Values from experiment

| formula | value [GPa], measured |
|---|---|
| Ca2RuO4 (Pbca, powder, L-Pbca to Bbcm, 300 K): L-Pbca to Bbcm, continuous, octahedral tilt vanishes | 5.5 |
| Lu (P63/mmc): Pressure at which compressed Lu (hcp at ambient pressure) transforms from its intermediate double-hcp phase to the distorted-fcc hR24 (R-3m) phase, on increasing pressure; uncertainty ±5 GPa | 88 |
| Pb2SnO4 (Pbam, Pbam to Pnam): Pbam to Pnam structural transition, observed between 10 and 12 GPa | 11 |
| BN (P-6m2, powder): Isothermal zero-pressure bulk modulus B0 of BN in the wurtzite phase, at room temperature (fitted with dB0/dp = 4.9); the wurtzite phase's own value, not a difference | 375 |